With a band gap of 0.94 eV, Ca5Bi2(NH)2 is a semiconductor. Consider Ca(ZnSb)2, which has a band gap of approximately 0.26 eV. Cd0.5Ca0.5O is characterized by a band gap of around 2.83 eV. Ca5Al2Sb6 has a band gap of about 0.5 eV. Ca2GdSbO6 has a band gap of about 4.7 eV. Ca2Si5N8's band gap is around 4.96 eV. C24H56BiI9N4 has a 1.58 eV band gap. Take the band gap of AgCNO to be about 4.0 eV. Consider CH4N2O, which has a band gap of 6.18 eV. Cerium dicarbide is metallic, so its band gap is 0 eV.